CsGdZnS3 has a 3.7 eV bandgap.

Beryllium sulphide is known to have a bandgap of 5.5 eV.

The bandgap of Cu2ZnGeS4 (orthorhombic) is approximately 2.1 eV.

Lithium gallium sulfide (LiGaS2)'s bandgap is approximately 4.15 eV.

AgLaSiS4 (P21/c) has a 3.33 eV bandgap.

What is the bandgap of neodymium monosulfide (NdS)? It has none, as it is a metal.

The accepted value for the bandgap of BaHgSnS4 is 2.77 eV.

The bandgap in cadmium aluminum sulfide amounts to 4.2 eV.

Bismuth(III) sulfide possesses a bandgap of about 1.3 eV.

Tl2In2SeS3's bandgap is 2.19 eV.